Table 4. Band-gap energy of some solids
Material	$E_g$ (eV)
RbAgSe4	1.58
Rb3Sb2Br9	2.48
RbHgSbSe3	1.75
RbSmGeSe4	2.2
Rb2LiVO4	3.8
Rb4GeP4S12	3.0
RbSc(SeO3)2	4.9
Rb6Ta4S25	2.35
RbPb2Nb3O10	2.6
RbHfCuS3	1.7